Experimental results

composition	refractive index (experimental)
AlF3 (R-3c, at 589.3 nm, in the basal plane)	1.3765
AsS (P21/c, at 589 nm, middle principal value)	2.684
Li3PO4 (Pmn21, at 589 nm, least principal value)	1.553
Al1.18Ga0.82O3 (R-3c, along c)	1.793
PbSeO3 (P21/m)	2.14
BaAl2Si2O8 (C2/c, at 589 nm, greatest principal value)	1.594
AgGaS2 (I-42d, at 1045 nm, along c)	2.4021
Be2SiO4 (R-3, at 589 nm, in the basal plane)	1.654
CdSb (Pbca, at 3000 nm, middle principal value)	4.57
Ag3AsS3 (R3c, at 589 nm, in the basal plane)	3.09
Te (P3221, at 8000 nm, in the basal plane)	4.85
Al2SiO4.09F1.91H0.09 (Pnma, at 589 nm, least principal value)	1.6109
BaSi2O5 (Pnma, at 589 nm, middle principal value)	1.612
K2Mg2S3O12 (P213, at 589 nm)	1.534
N2 (Pa-3, film, at 632.8 nm, 20 K)	1.21
SnS2 (P-3m1, film, 20 nm, at 600 nm, in the basal plane)	2.8674